| Compound | $E_g$ (eV) |
|---|---|
| LaPO4 | 8.7 |
| CuTaO3 | 2.23 |
| InSbMoO6 | 2.9 |
| RbMoO3(IO3) | 3.1 |